Measured properties

composition, source, unit cell
"CsRb(H2N)2 (Fm-3m, 295 K)", measured, a = 6.509 Å
"Na2Er2B2TeO10 (P21/c, 293 K)", measured, 11.94 Å³ per atom